The conduction band of Ba1.764H2.529I lies 3.1 eV above its valence band.

What is the band gap of Bi₂ClIO₂? It is 1.86 eV.